Table 5. Forbidden gap of some solids
Material	E_g (eV)
magnesium heptaboride	1.9
strontium magnesium tungstate	3.6
Li₄MgGe₂S₇	4.12
Li₂MnO₃	2.17